RuS1.95 is a semiconductor whose gap is 1.36 eV. Consider Ca₂GeGa₂S₆O, which has a gap of 3.15 eV. The accepted value for the gap of Ba₂BiInS₅ is 1.55 eV. The gap of nickel gallium sulfide is 1.5 eV.